compound, source, elastic constant C55 [GPa]
"SnSe (Pnma, 300 K)", measured, 17.9
SiO2 (C2/c), measured, 73.3
"Bi2Fe4O9 (Pbam, 295 K)", measured, 41.9
CsCSN (Pnma), measured, 7.3